Reported measurements

[experimental] C14H26CoO6 (P-1, 298 K): unit cell = 8.88 Å³ per atom
[experimental] Cs2V4O9 (P42/m): unit cell = a = 5.727 Å, c = 15.052 Å
[experimental] MnV2O6 (C2/m): unit cell = 11.39 Å³ per atom
[experimental] C8H4N2O2S (P21/c, 120 K): unit cell = a = 17.338 Å, b = 6.746 Å, c = 14.55 Å
[experimental] C19H19NO (Pbca, 123 K): unit cell = a = 9.748 Å, b = 9.047 Å, c = 34.164 Å
[experimental] Cu2.10Zn1.03Ge0.42Si0.54Se4 (I-4): unit cell = a = 5.592 Å, c = 10.959 Å
[experimental] CaNiB0.97N0.94 (P4/nmm): unit cell = a = 3.532 Å, c = 7.636 Å
[experimental] ThMnSe3 (Cmcm, 153 K): unit cell = a = 4.03 Å, b = 12.795 Å, c = 9.288 Å
[experimental] K4P3 (Cmcm): unit cell = a = 5.049 Å, b = 11.197 Å, c = 14.788 Å, 29.86 Å³ per atom
[experimental] SiNi2O4 (Fd-3m, 296 K): unit cell = a = 8.044 Å, 9.30 Å³ per atom
[experimental] C6H3O6N5 (Pca21, 90 K): unit cell = a = 13.323 Å, b = 7 Å, c = 9.347 Å, 10.90 Å³ per atom
[experimental] LiGe (I41/a, 293 K): unit cell = a = 9.764 Å, c = 5.784 Å, 17.23 Å³ per atom
[experimental] NbCu3S4 (P-43m, 294 K): unit cell = a = 5.5 Å, 20.80 Å³ per atom
[experimental] Fe2TeSe (P4/nmm): unit cell = a = 3.803 Å
[experimental] NdNi2B2C (I4/mmm, powder): unit cell = a = 3.678 Å
[experimental] C18H10Cl2 (P-1, 293 K): unit cell = a = 3.861 Å, b = 8.664 Å, c = 19.686 Å